RbCuTeS3 is a semiconductor with a band gap of 1.95 eV.

Consider RbCuZrSe3, which has a band gap of around 0.95 eV.

Rb6(PS5)(P2S10) is characterized by a band gap of approximately 2.3 eV.

The conduction band of Rb6Ta4S25 lies around 2.35 eV above its valence band.

What is the band gap of Rb2Hg3Sn2S8? It is 2.4 eV.

The band gap of PuRh2 is 0 eV, as it is metallic.